For Pb₇Sb₈S₁₉, $E_g$ = 1.4 eV. What is the band gap of Hg₃AsS₄Br? It is around 2.43 eV.